Table 1. Bandgap of some solids
Material	Eg (eV)
MgY2S4	2.38
MgNi3C	0
magnesium telluride	3.5
Mg2YVO6	2.9
LaMgNi4	0
magnesium selenide (MgSe)	4.05
Cd0.45Mg0.55Se	2.82
YMg2Cu9	0
Mg3Sb1.5Bi0.5	0.28
Mg3Sb1.2Bi0.8	0.24